Some typical values of the band gap are 1.45 eV for Sr0.25Pb1.75GeSe4, 2.77 eV for Sr2CoGe2S6O, 3.73 eV for SrGe2O3S2, 2.0 eV for MgGeP2, 2.47 eV for Na2In2GeSe6, 0 eV for Co2MnGe, 1.42 eV for GeS0.63Se0.37, 1.9 eV for SrCdGeSe4, 0 eV for Nb5Ge3 and 0.6 eV for Cr2Ge2Te6.